Li0.1Zn0.9Ge1.1Ga0.9N3 is a wide-gap material. Its gap is 3.1 eV. The gap in Cd0.9716Zn0.0284Te amounts to 1.53 eV. Zinc gallium selenide (ZnGa2Se4) exhibits a gap of about 2.2 eV. RbZn2BO3Cl2 is an insulator whose gap is approximately 6.26 eV. The gap of NH4Zn2BO3Cl2 is 6.53 eV. UCo2Zn20 is a metal, with no gap. The valence and conduction bands of Zn3GaInS6 are separated by 3.26 eV. Zn0.07Ga0.93N0.93O0.07 is a semiconductor. Its gap is approximately 2.89 eV. For CsZnErSe3, the gap is 2.63 eV. CsGdZnS3 is known to have a gap of around 3.7 eV.